With a band gap of 2.36 eV, Sr₂CrNbO₆ is a semiconductor.

Ti0.9532V0.0468O2 has a wider band gap (3.12 eV) than CrFeO₃ (1.67 eV).

Be0.6Zn0.4O's band gap is around 5.01 eV.

The band gap in TaAgSe₂O₇ amounts to around 3.55 eV.

Si₂Al₄O₄N₄ is a wide-gap material with a band gap of approximately 5.0 eV.